Cu₂SrGeS₄
Band gap: 2.8 eV

BaSrZnWO₆
Band gap: 3.5 eV